The forbidden gap is 2.55 eV for CsAgPSe3, 1.7 eV for AgGaSnSe4, 0.06 eV for Ag2Te, 2.89 eV for Na0.3K0.7Ag2PS4, 1.32 eV for AgGaTe2 and 0 eV for PrAg2In.